composition, source, cohesive energy [eV per atom]
"Cs (Im-3m, with the zero-point energy taken out)", measured, 0.81